| composition | unit cell, measured |
|---|---|
| Mg2NiH4 (C2/m) | 9.8 Å³ per atom |
| MgPtSi (Pnma, powder, orthorhombic TiNiSi-type, Pnma setting, 300 K) | a = 6.53 Å, b = 4.1 Å, c = 7.18 Å |
| TbAgAs2 (Pnma, powder) | c = 3.94 Å |
| AgTe4Au (P2/c) | 27.8 Å³ per atom |
| LaCoPO (P4/nmm, powder) | a = 3.97 Å, c = 8.38 Å |
| TbTe (Fm-3m) | a = 6.11 Å, 28.5 Å³ per atom |
| TeH4C2I3 (P21/c, 150 K) | 22.1 Å³ per atom |
| Lu0.99Nd0.01AlO3 (Pnma) | a = 5.32 Å |
| Fe3O4 (F-43m) | a = 8.39 Å, 10.6 Å³ per atom |
| Pt3Si (C2/m) | a = 7.72 Å, b = 7.77 Å, c = 5.39 Å |
| NdB7IO15 (P21/c, 100 K) | 14.3 Å³ per atom |
| Cu3PSe4 (Pmn21) | a = 7.68 Å, b = 6.66 Å, c = 6.38 Å, 20.4 Å³ per atom |
| Ni2Si (Pnma, powder) | c = 7.09 Å |
| CeCuGa3 (I4mm, powder, BaNiSn3-type tetragonal, 10 K) | a = 4.23 Å, c = 10.43 Å |
| HoGa3(BO3)4 (R32) | a = 9.44 Å, c = 7.43 Å |
| C11H6ClMnO4S (P-1, 133 K) | 12.9 Å³ per atom |
| CaCO3 (Pnma) | a = 7.15 Å, b = 8.48 Å, c = 4.13 Å, 12.5 Å³ per atom |
| Fe5NiPt4 (P4/mmm) | c = 3.69 Å |
| Rb3Rh2Br9 (P63/mmc, powder) | a = 7.28 Å, c = 18.54 Å |
| Na3SbS4 (I-43m, powder) | a = 7.19 Å |
| Na8SnSb4 (Fd-3m) | a = 14.82 Å, 31.3 Å³ per atom |
| NbN (Fm-3m, film) | a = 4.42 Å |
| KCdSb (P4/nmm, powder, tetragonal) | a = 4.78 Å, c = 8.28 Å |
| RuPt (Fm-3m) | a = 3.88 Å |
| KGdS2 (R-3m, 293 K) | a = 4.08 Å, c = 21.92 Å, 26.3 Å³ per atom |
| B10H13I (P21/c, 173 K) | 10.6 Å³ per atom |
| C7H8AuBrN2 (P-1, 100 K) | 11.7 Å³ per atom |
| Ho2SiSO4 (Pbcm) | a = 6.06 Å, b = 6.9 Å, c = 10.65 Å, 13.9 Å³ per atom |
| Y1.6La0.4Ni7 (R-3m, 3-layer polytype) | a = 4.98 Å, c = 36.34 Å |
| MnAu2 (I4/mmm) | a = 3.37 Å |
| LaB4 (P4/mbm) | a = 7.32 Å, c = 4.18 Å, 11.2 Å³ per atom |
| NaLiNiPO4F (P21/c, 293 K) | 10.5 Å³ per atom |